The conduction band of SrCdSiS4 lies approximately 3.61 eV above its valence band. How wide is the band gap in CsCa2Nb3O10? It's 3.65 eV.